Measured properties

formula, source, value [meV]
"FeSe (Cmme, film, 30 K): Nematic splitting of the Fe dxz/dyz bands at the M point (not a band gap) in FeSe at 30 K under about 1% biaxial compression in the (001) plane, approximate. It grows to more than 70 meV in a film under biaxial tension on SrTiO3. FeSe stays a semimetal, with no band gap, under both strains", experimental, 45
"Sn (Fd-3m, film, 3 nm, (111) face, 8 K): Approximate peak-to-peak splitting opened at the Dirac point of the topological surface state, by surface-interface hybridisation, when an alpha-Sn(111) film on InSb(111)A is thinned to 3 nm (none is resolved at 10 nm); not the fundamental band gap", experimental, 200